What is the band gap of cesium sodium bismuth chloride (Cs2NaBiCl6)? It is approximately 3.42 eV.

The valence and conduction bands of Al2Ag2Bi2S3Cl8 are separated by approximately 2.2 eV.

Consider NaBa4Ge3S10Cl, which has a band gap of approximately 3.49 eV.

For CsPbBr1.8Cl1.2, E_g = 2.53 eV.